LiNb0.75Ta0.25O3
Band gap: 4.1 eV

Nb2CS2
Band gap: 0 eV

Nb5Ge3
Band gap: 0 eV

ytterbium orthoniobate (YbNbO4)
Band gap: 4.9 eV

NbC0.5
Band gap: 0 eV

SrNb2V2O11
Band gap: 2.01 eV